Measurements on LuPb2 (I4/mmm) yield a unit cell of a = 3.706 Å, c = 13.12 Å, 30.03 Å³ per atom.
By experiment, one obtains for KEuS2 (R-3m, 302 K) a unit cell of a = 4.098 Å, c = 21.821 Å, 26.45 Å³ per atom.
By experiment, one obtains for CaEuZr2O6 (Pnma, 300 K) a unit cell of a = 5.794 Å, b = 8.138 Å, c = 5.712 Å.
By experiment, one obtains for Cd41Ir8 (R-3, 293 K) a unit cell of a = 14.896 Å, c = 16.034 Å, 20.96 Å³ per atom.
By experiment, one obtains for H8C5S2N6O (P-1, 293 K) a unit cell of 11.32 Å³ per atom.
By experiment, one obtains for GdC6O7N10H14Cl (P-1, 291 K) a unit cell of 10.39 Å³ per atom.
Measurements on Nb10Se40I3 (P4/mcc, 300 K) yield a unit cell of a = 9.464 Å, c = 31.906 Å, 26.96 Å³ per atom.
By experiment, one obtains for Sb2O3 (Pccn) a unit cell of a = 4.9 Å, b = 12.449 Å, c = 5.41 Å, 16.50 Å³ per atom.
By experiment, one obtains for Pr2Mn2Se2O3 (I4/mmm, powder, 295 K) a unit cell of a = 4.097 Å.
By experiment, one obtains for C2HO3N (P21, 293 K) a unit cell of 10.94 Å³ per atom.
By experiment, one obtains for C5N6 (P3221, 150 K) a unit cell of a = 8.075 Å, c = 16.732 Å, 14.31 Å³ per atom.
Measurements on Y2MoSe3O12 (P-1, 298 K) yield a unit cell of 13.04 Å³ per atom.
Measurements on PdCd (P4/mmm, powder, 296 K) yield a unit cell of a = 3.032 Å, c = 3.623 Å.
By experiment, one obtains for Bi2Rh3.5S2 (C2/m, monoclinic, 293 K) a unit cell of a = 11.521 Å, b = 7.941 Å, c = 7.873 Å.
Measurements on CsK2 (P63/mmc) yield a unit cell of a = 9.065 Å, c = 14.755 Å, 87.50 Å³ per atom.
Measurements on Na7Fe3O8 (P-1) yield a unit cell of 13.67 Å³ per atom.
Measurements on CaRu2Zn10 (P42/nnm) yield a unit cell of a = 8.947 Å, c = 5.184 Å.
Measurements on Fe5B2.12P0.88 (I4/mcm) yield a unit cell of a = 5.485 Å, c = 10.348 Å.
Measurements on Cs2KEuCl6 (Fm-3m, powder) yield a unit cell of a = 11.162 Å.
Measurements on LaN (Fm-3m) yield a unit cell of a = 5.29 Å, 18.50 Å³ per atom.
Measurements on AgBiO3 (R-3) yield a unit cell of a = 5.641 Å, c = 16.118 Å, 14.81 Å³ per atom.
By experiment, one obtains for Sn2SbS2I3 (Cmcm, powder) a unit cell of a = 4.272 Å, b = 14.075 Å, c = 16.46 Å.
Measurements on Zn0.97Al0.03O (P63mc, doped, hexagonal wurtzite, 300 K) yield a unit cell of a = 3.251 Å, c = 5.208 Å.
By experiment, one obtains for Mn1.48Fe0.52AlB2 (Cmmm) a unit cell of a = 2.929 Å, b = 11.045 Å, c = 2.903 Å.
Measurements on EuI2 (P21/c, powder) yield a unit cell of a = 7.632 Å, b = 8.251 Å, c = 7.907 Å.
Measurements on Nb2AuC (P63/mmc, powder) yield a unit cell of a = 3.175 Å, c = 14.062 Å.
By experiment, one obtains for Fe5NiPt4 (P4/mmm) a unit cell of c = 3.699 Å.
Measurements on Cs3ZnCl5 (I4/mcm, 292 K) yield a unit cell of a = 9.242 Å, c = 14.493 Å, 34.39 Å³ per atom.
By experiment, one obtains for Bi2AuO5 (P4/ncc) a unit cell of a = 8.67 Å, c = 6.03 Å, 14.17 Å³ per atom.
Measurements on KCNO (I4/mcm) yield a unit cell of a = 6.07 Å, c = 7.03 Å.
Measurements on BaSnO3 (Pm-3m, powder) yield a unit cell of a = 4.118 Å.
Measurements on C2H3 (P-1, 132 K) yield a unit cell of 8.03 Å³ per atom.